Gap
- Ti0.995V0.005O2: 3.21 eV
- La2CoIrO6: 0.26 eV
- OsSi: 0.34 eV
- OsZrP: 0 eV
- OsV3: 0 eV
- OsSi2: 1.4 eV
- OsNb3: 0 eV
- IrOs3: 0 eV
- Os2Sc: 0 eV
- W3Os: 0 eV